Gap
- cadmium diphosphide (CdP₂): 2.02 eV
- CdAg: 0 eV
- copper cadmium germanium sulfide: 2.05 eV
- Cd0.2995Hg0.7005Te: 0.23 eV
- cadmium chromium selenide (CdCr₂Se₄): 1.3 eV
- cadmium telluromolybdate: 3.59 eV